Experimental results

By experiment, one obtains for Ta0.7Zr0.3C (Fm-3m, 93% dense) a nanoindentation hardness of 31 GPa.
Measurements on InN (P63mc, 295 K) yield a nanoindentation hardness of 8.8 GPa.
Measurements on Al2O3 (Pna21, polycrystal, load 0.015 N) yield a nanoindentation hardness of 24 GPa.
Measurements on Hf2.055Ni2Sn0.945 (P42/mnm, 94.4% dense, load 0.01 N) yield a nanoindentation hardness of 11 GPa.
By experiment, one obtains for ZnO (P63mc, (110) face) a nanoindentation hardness of 2 GPa.
Measurements on Ti0.25Al0.75N (P63mc) yield a nanoindentation hardness of 23 GPa.
Measurements on TaFe2 (P63/mmc, polycrystal, load 0.045 N) yield a nanoindentation hardness of 18 GPa.
By experiment, one obtains for Fe3N1.08 (P6322) a nanoindentation hardness of 10 GPa.
Measurements on Ti0.545Zr0.455B2 (P6/mmm, 97% dense) yield a nanoindentation hardness of 34 GPa.
Measurements on NbMo (Im-3m) yield a nanoindentation hardness of 5.3 GPa.
By experiment, one obtains for ZrN (Fm-3m, film, 780 nm, load 0.005 N) a nanoindentation hardness of 27 GPa.
By experiment, one obtains for MnB4 (P21/c) a nanoindentation hardness of 25 GPa.